The band gap of LaCoGe3 is 0 eV, as it is metallic.

For CoGe2, the band gap is zero.

CeCoGe3 is a metal (E_g = 0 eV).

YGa5Co has a band gap of 0 eV. It is a metal.